The valence and conduction bands of Bi2YO4Cl are separated by 2.5 eV.

Going from antimony(III,V) oxide (SbO2) to KPb2C2O6F, the band gap rises from 3.26 eV to 3.9 eV.

How wide is the band gap in BaSi2O2N2? It's approximately 6.6 eV.

Take the band gap of plumbic oxide (PbO2) to be 1.7 eV.

What is the band gap of niobium dioxide (NbO2)? It is 0.88 eV.

What is the band gap of Bi2O3 (α)? It is 2.85 eV.

How wide is the band gap in KSc(SeO3)2? It's 5.4 eV.

$E_g$(manganese metavanadate (MnV2O6)) = 1.31 eV.

Sr(SbO3)2 has a band gap of approximately 5.0 eV.